Experimental results

Ba2CuGe2O7 (P-421m, polycrystal, 295 K) | experimental | unit cell c = 5.449 Å
InAg3 (Pm-3m) | experimental | unit cell a = 4.144 Å, 17.79 Å³ per atom
YH3O3 (P63/m) | experimental | unit cell a = 6.261 Å, c = 3.544 Å, 8.59 Å³ per atom
V2Ge0.5P0.5C (P63/mmc, 293 K) | experimental | unit cell a = 3.034 Å, c = 11.593 Å
SrGe2 (Pnma) | experimental | unit cell a = 8.74 Å, c = 11.24 Å
Ta2N3 (Pnma) | experimental | unit cell a = 8.18 Å, b = 2.968 Å, c = 8.147 Å
MnRuP (P-62m, powder, hexagonal Fe2P-type, 300 K) | experimental | unit cell a = 6.257 Å, c = 3.523 Å
GaTe (P63/mmc, film) | experimental | unit cell a = 4.06 Å